Table 7. Band-gap energy of some solids
Material	Eg (eV)
Sb2Se3	1.2
Pb0.88Ge0.12Se	0.28
MnPSe3	2.27
Cu2BaSnSe3S	1.55
Al0.66In1.34Se3	2.2
Mo6Se8	0